When Bi (R-3m, from the mean of published values) is measured, the positron lifetime is 236 ps.